Going from Sr2F2Bi0.667S2 to SnB2O3F2, the band gap rises from 1.85 eV to 5.1 eV. Take the band gap of SrCuSF to be approximately 3.1 eV. BaF2 is known to have a band gap of 10.59 eV.